Reported measurements

When BaFeO2.62 (Pm-3m) is measured, the unit cell is a = 4.033 Å.

When CaZnSi2O6 (C2/c) is measured, the unit cell is 11.18 Å³ per atom.

When Cd3Te1.95Se1.05 (F-43m) is measured, the unit cell is a = 6.332 Å.

When La2Sn1.8Co0.2O7 (Fd-3m, doped, cubic pyrochlore) is measured, the unit cell is a = 10.686 Å.

Researchers measured FeS (P63/mmc) and found that its unit cell is a = 3.43 Å, c = 5.68 Å, 14.47 Å³ per atom.

Researchers measured Na2Tm2B2TeO10 (P21/c, 293 K) and found that its unit cell is 11.82 Å³ per atom.

Researchers measured Zr3In (Pm-3m) and found that its unit cell is a = 4.46 Å, 22.18 Å³ per atom.

When BaSr3(MoO4)4 (I41/a) is measured, the unit cell is a = 5.457 Å, c = 12.255 Å.

Researchers measured Nb2Bi2PbO9 (P4/mmm) and found that its unit cell is a = 5.545 Å, c = 25.687 Å, 14.10 Å³ per atom.

Researchers measured C5H11ClNO2 (P-1, 120 K) and found that its unit cell is 9.33 Å³ per atom.

Researchers measured CdBiSe2Br (Pnma, 293 K) and found that its unit cell is a = 10.025 Å, b = 4.119 Å, c = 13.143 Å, 27.14 Å³ per atom.

Researchers measured Ba2ZnOsO6 (Fm-3m, powder, 295 K) and found that its unit cell is a = 8.098 Å.

Researchers measured Sr2Cu3(ClO2)2 (I4/mmm) and found that its unit cell is a = 5.457 Å, c = 12.52 Å.

When Na6Ge2S7 (C2/c) is measured, the unit cell is 23.06 Å³ per atom.

When Ca2Co12As7 (P-6) is measured, the unit cell is a = 9.428 Å, c = 3.728 Å.

Researchers measured Mo2Cl8O (P2/c) and found that its unit cell is 24.98 Å³ per atom.